Table 1. Band gap of some solids
Material	Eg (eV)
LaTmS3	1.6
Pb9Sb8S21	1.5
Y6Ge2.5S14	1.71
Bi1.1Sb0.9Te2S	0.36